Laboratory data

## ZrSi (Cmcm, powder): Lattice constant b (the long axis) of CrB-type ZrSi with about 30% of its Si replaced by Al, up from 9.892 kX at the Al-poor end of the solid solution (1 kX = 1.002 Å)
Measured results
value: 10.05 kX

## ZrSi (Cmcm, powder): Lattice constant a of CrB-type ZrSi with about 30% of its Si replaced by Al, up from 3.754 kX at the Al-poor end of the solid solution (1 kX = 1.002 Å)
Measured results
value: 3.78 kX